ThTeO
Band gap: 1.45 eV

B₆Th
Band gap: 0 eV

thorium(IV) phosphide
Band gap: 0.43 eV

thorium dicarbide
Band gap: 0 eV

thorium nitride fluoride (ThNF)
Band gap: 3.0 eV

thorium disilicide
Band gap: 0 eV